What is the bandgap of RbVO₃? It is about 3.1 eV.

Rb₃Cu₈S₆ is a metallic conductor, and has no bandgap.

RbEuAsS₃ has a bandgap of around 2.0 eV.

Consider Rb₂TeBr₆, which has a bandgap of 2.19 eV.